Measured properties

- GdPS4 (I41/acd): unit cell (experimental) a = 10.709 Å, c = 19.102 Å, 22.82 Å³ per atom
- In2S3 (I41/amd, powder, tetragonal): unit cell (experimental) a = 7.617 Å, c = 32.32 Å